Reported measurements

Task: give the experimental result for La3Al11 (Immm).
Answer: unit cell b = 10.132 Å

Q: What unit cell has been measured for Rb3TlCl6 (P21/c)?
A: 31.35 Å³ per atom.